UO3 is a semiconductor whose band gap is around 2.3 eV.

Eg(Ho4O4Se3) = 1.34 eV.